The valence and conduction bands of Ba0.42Sr0.58Si2 are separated by about 1.17 eV. SrCuO2 (E_g = 1.42 eV) is a semiconductor.